{"formula": "V3Si (Pm-3n): Approximate largest Mn content x in V3-xMnxSi (Mn replacing V) up to which the A15 (beta-W) structure is kept; the lattice parameter decreases as x rises over this range", "source": "measured", "value [Mn atoms per formula unit]": 0.5}